Reported measurements

C6H5N4Cl (P21/c, 100 K) by measurement -> unit cell 11.1 Å³ per atom
Ce3Co4Sn13 (Pm-3n) by measurement -> unit cell a = 9.6 Å, 22.1 Å³ per atom
LaAuSb (P63/mmc, powder, YPtAs-type hexagonal, 298 K) by measurement -> unit cell a = 4.64 Å, c = 16.83 Å
BaCdGe (P63/mmc) by measurement -> unit cell a = 4.7 Å, c = 9.4 Å, 30.0 Å³ per atom
Hf (P63/mmc) by measurement -> unit cell a = 3.19 Å, c = 5.05 Å
CoH6N2Cl2 (Imma) by measurement -> unit cell a = 7.4 Å, b = 7.99 Å, c = 8 Å, 10.8 Å³ per atom
Cr2F5 (C2/c, 295 K) by measurement -> unit cell a = 7.77 Å, b = 7.54 Å, c = 7.44 Å
Sc3As2 (Pnma) by measurement -> unit cell a = 10.38 Å, b = 3.81 Å, c = 10.38 Å, 20.5 Å³ per atom
K3NaFeCl6 (R-3c, 293 K) by measurement -> unit cell a = 12.03 Å, c = 13.86 Å, 26.3 Å³ per atom
H6C3SNO2 (P212121, 150 K) by measurement -> unit cell a = 6.6 Å, b = 7.92 Å, c = 18.17 Å, 9.1 Å³ per atom
CdBiClO2 (P21/m, 293 K) by measurement -> unit cell 18.6 Å³ per atom
Ti6Sn5 (Immm) by measurement -> unit cell a = 5.74 Å, b = 9.14 Å, c = 16.93 Å, 20.2 Å³ per atom
C6H2Cl2O4 (P21/c, 100 K) by measurement -> unit cell b = 5.52 Å
Zr2Fe0.7Cu0.3 (I4/mcm) by measurement -> unit cell a = 6.47 Å, c = 5.45 Å
PbI2 (P-3m1, trigonal) by measurement -> unit cell a = 4.56 Å
CuBiP2Se6 (R-3, 293 K) by measurement -> unit cell a = 6.56 Å, c = 79.39 Å, 24.6 Å³ per atom
KRb2InF6 (Fm-3m, powder, 298 K) by measurement -> unit cell a = 9.09 Å
Sb2O3 (Fd-3m, powder, alpha, cubic senarmontite, 300 K) by measurement -> unit cell a = 11.15 Å
CoFeCrAl (Fm-3m) by measurement -> unit cell a = 5.75 Å
Nb3Se10Br3 (P21/m, 293 K) by measurement -> unit cell 26.6 Å³ per atom
YMnSi (P4/nmm, powder) by measurement -> unit cell a = 3.97 Å, c = 7.15 Å
In2PO5 (P-1) by measurement -> unit cell a = 5.22 Å, b = 6.32 Å, c = 6.79 Å
Ba4Br6O (P63mc, 173 K) by measurement -> unit cell a = 10.3 Å
C6H5N (P21/c, 90 K) by measurement -> unit cell 9.9 Å³ per atom
Cr2Fe3P2C19O19 (P-1, 293 K) by measurement -> unit cell 15.8 Å³ per atom
HgH4C3NCl2 (P-1, 100 K) by measurement -> unit cell 14.0 Å³ per atom
Nb3Au (Pm-3n) by measurement -> unit cell a = 5.2 Å, 17.6 Å³ per atom
Li10Pb3 (P-43m) by measurement -> unit cell a = 10.08 Å, 19.7 Å³ per atom
La4RuMg (F-43m, powder) by measurement -> unit cell a = 14.34 Å
C12H8Br2S (Pc, 100 K) by measurement -> unit cell 12.4 Å³ per atom
Na2Ti2Si2O9 (Pbcn) by measurement -> unit cell a = 8.98 Å, b = 5.08 Å, c = 14.52 Å, 11.0 Å³ per atom
C10H10Cl2N2Pd (P-1, 150 K) by measurement -> unit cell 11.4 Å³ per atom